Ga0.2In0.8P is a semiconductor with a forbidden gap of 1.54 eV. What is the forbidden gap of Y3Ga5O12? It is about 6.6 eV. CsGaSnS4 possesses a forbidden gap of around 3.02 eV. For GaPO4, the forbidden gap is around 7.1 eV. The valence and conduction bands of GaSb are separated by approximately 0.7 eV. GaP0.8As0.2 is known to have a forbidden gap of 2.2 eV. Mo2GaC has a forbidden gap of 0 eV. It is a metal. GaSe0.32Te0.68 is a semiconductor. Its forbidden gap is 1.77 eV. For GaCuO2 (Pna21), E_g = 1.47 eV. What is the forbidden gap of Ti3GaO? It has none, as it is a metal.